Cadmium titanium oxide possesses a band gap of 2.8 eV. Cu2CdSiS4's band gap is 2.45 eV. Li2CdGeS4 exhibits a band gap of about 3.15 eV. Take the band gap of SrCd2P2 to be 1.29 eV.